Energy gap
- Li3Ge3Se6: 2.08 eV
- Ga0.6In1.4Se3: 2.09 eV
- Se (hexagonal): 1.8 eV
- CuBi(PSe3)2: 1.2 eV